| Crystal | Bandgap (eV) |
|---|---|
| K2TeBr6 | 2.17 |
| K2ZnSe2 | 3.4 |
| KHg2 | 0 |
| KCuLa2S6 | 2.4 |
| K3WO3F3 | 4.3 |
| KMo6S8 | 0 |